Zr is metallic, so its band gap is 0 eV. Zr2SeC is a metallic conductor, and has no band gap. It takes about 4.0 eV to lift an electron across the band gap of ZrW2O8. The band gap of Rb2ZrCl4Br2 is about 3.78 eV. Pd2ZrIn has a band gap of 0 eV. It is a metal. The accepted value for the band gap of ZrTe5 is 0.07 eV. The accepted value for the band gap of ZrS2 is about 1.68 eV. For CsCuZrS3, E_g = 1.42 eV.